Table 6. Band-gap energy of some solids
Material	E_g (eV)
P2Pd3S8	2.12
iron germanium sulfide (Fe2GeS4)	1.36
sodium metathioantimonite (NaSbS2)	1.73
BaHgSnS4	2.77